The bandgap of SnS0.4Se1.6 (1.41 eV) is narrower than that of Ba3S(GeOS3) (3.63 eV).